Laboratory data

compound, source, linear thermal expansion coefficient [10⁻⁶/K]
"KI (Fm-3m, 295 K)", measured, 37.9
"Lu4Hf3O12 (R-3, 295 to 1473 K)", measured, 7.46
"YCrO3 (Pnma, ceramic, orthorhombic perovskite (GdFeO3 type), (Pnma setting, along b, 300 to 900 K)", measured, 7.25
"TaC (Fm-3m, as a mean over that range, from 296 to 1,273 K, by optical dilatometry, on a dense, pure sample)", measured, 6.25